Researchers measured BaPrCo2O6 (P4/mmm) and found that its unit cell is a = 3.907 Å, c = 7.629 Å, 11.64 Å³ per atom.
When V2GeC (P63/mmc, powder) is measured, the unit cell is c = 12.253 Å.